Laboratory data

Researchers measured NaVPO5 (P21/c, 293 K) and found that its unit cell is 11.10 Å³ per atom.
When CuIr2Te3.85S0.15 (P-3m1, trigonal defected NiAs type, 300 K) is measured, the unit cell is c = 5.395 Å.
When CeMn5Ni2O12 (Im-3, 295 K) is measured, the unit cell is a = 7.371 Å.
Researchers measured Ce3TiSb5 (P63/mcm, 295 K) and found that its unit cell is a = 9.428 Å, c = 6.232 Å, 26.65 Å³ per atom.
Researchers measured Na4MgC6S6N6 (P-31c) and found that its unit cell is a = 8.638 Å, c = 13.993 Å, 19.66 Å³ per atom.
When Zr0.999Ti0.001O2 (P21/c) is measured, the unit cell is a = 5.151 Å, b = 5.212 Å, c = 5.321 Å.
When BaClF (P4/nmm) is measured, the unit cell is a = 4.416 Å, c = 7.248 Å, 23.56 Å³ per atom.
When NaCa2Al2P2H5O11F4 (P21/m) is measured, the unit cell is 9.82 Å³ per atom.
Researchers measured Co2P3H3PbO9 (R3m, 293 K) and found that its unit cell is a = 5.314 Å, c = 25.494 Å, 11.55 Å³ per atom.
When C10H2Cl4F3NO2 (P-1, 113 K) is measured, the unit cell is 14.04 Å³ per atom.
Researchers measured Co0.9Zn0.1Fe2O4 (Fd-3m, 295 K) and found that its unit cell is a = 8.393 Å.
Researchers measured C11H9NO2 (P-1, 150 K) and found that its unit cell is 9.81 Å³ per atom.
When Ti0.891Zr0.109C (Fm-3m, rock salt) is measured, the unit cell is a = 4.371 Å.
When KLaCr2O8 (P21/c) is measured, the unit cell is 15.01 Å³ per atom.
When V0.994Fe0.006H2O3 (C2/c) is measured, the unit cell is c = 5.96 Å.
Researchers measured FeH23C4S3N4O14 (P-1, 295 K) and found that its unit cell is 8.41 Å³ per atom.
Researchers measured C12H16CdN2O10 (P-1, 296 K) and found that its unit cell is 9.41 Å³ per atom.
Researchers measured Li2MoO4 (R-3, 150 K) and found that its unit cell is a = 14.318 Å, c = 9.576 Å, 13.49 Å³ per atom.
Researchers measured Nb0.45Ti0.54Cr2.01 (Fd-3m) and found that its unit cell is a = 6.954 Å.
Researchers measured AlTaO4 (P42/mnm) and found that its unit cell is c = 2.985 Å.
Researchers measured AgFeO2 (C2/m, 3-layer polytype, powder, 10 K) and found that its unit cell is c = 6.439 Å.
Researchers measured CaFe2As1.85P0.15 (I4/mmm) and found that its unit cell is a = 3.9 Å, c = 11.684 Å.
Researchers measured MgH1.9F0.1 (P42/mnm, 295 K) and found that its unit cell is a = 4.521 Å, c = 3.023 Å.
When ZnSb (Pbca, orthorhombic ZnSb, 9 K) is measured, the unit cell is a = 6.162 Å.